Measured properties

In the laboratory, EuZn2Sb2 (P-3m1, for Eu) shows a hyperfine field of 28.5 T. According to lab measurements, EuRhGe3 (I4mm, at 4.2 K, by Mössbauer spectroscopy, for Eu) has a hyperfine field of 29.8 T. According to lab measurements, EuAgAs (P63/mmc, at 4.2 K, by Mössbauer spectroscopy, on a powder, for Eu) has a hyperfine field of 27.22 T. In the laboratory, MnSi (P213, a transferred field at the Si nuclei, at 1.4 K, by zero-field NMR, on a powder, for Si) shows a hyperfine field of 2.35 T. In the laboratory, GdFeO3 (Pnma, at 10 K, by Mössbauer spectroscopy, on a powder, for Fe) shows a hyperfine field of 54.9 T. According to lab measurements, EuGe3Pt (I4mm, at 1.5 K, by Eu Mössbauer spectroscopy, on a powder, for Eu) has a hyperfine field of 29 T. According to lab measurements, EuIrGe3 (I4mm, at 4.2 K, by Mössbauer spectroscopy, for Eu) has a hyperfine field of 28.9 T. In the laboratory, FeF3 (R-3c, at 4.2 K, by Mössbauer spectroscopy, for Fe) shows a hyperfine field of 61.81 T. In the laboratory, MnSbPd2 (Fm-3m, at 18 K, by Mössbauer spectroscopy, for Sb) shows a hyperfine field of 70.6 T.